Measured properties

composition & method & unit cell \\
\hline
NaC3O2N7H6 (C2/c, 150 K) & experiment & 10.4 Å³ per atom \\
Tm2Mn2O7 (Fd-3m) & experiment & a = 9.85 Å \\
YNbO4 (C2/c) & experiment & b = 10.94 Å \\
RuSe2 (Pa-3) & experiment & a = 5.93 Å, 17.4 Å³ per atom \\
Sn0.93Ga0.07 (I41/amd, beta-Sn (tetragonal)) & experiment & a = 5.78 Å, c = 3.17 Å \\
GaCuS2 (I-42d) & experiment & a = 5.35 Å, c = 10.47 Å, 18.7 Å³ per atom \\
HoI3 (R-3, powder) & experiment & a = 7.47 Å \\
Ca2.08In0.88Nb1.04O6 (P21/c) & experiment & a = 5.53 Å, b = 5.71 Å \\